How wide is the gap in ZnSe? It's 2.7 eV. How wide is the gap in Cs2ZnGe3Se8? It's approximately 2.31 eV. With a gap of around 1.6 eV, Nd2Se3 is a semiconductor. The valence and conduction bands of PbBi2Se4 are separated by about 0.32 eV. Take the gap of LaS1.86Se0.14 to be approximately 2.5 eV. Pb0.975Na0.025Se0.5S0.25Te0.25 is a narrow-gap material. Its gap is approximately 0.28 eV.